Ba2ZnTeO6 has a 3.52 eV band gap. What is the band gap of BaRh2? It has none, as it is a metal. The band gap of Ba3N is 0 eV, as it is metallic. BaHf0.64Zr0.36S3 is characterized by a band gap of 1.96 eV.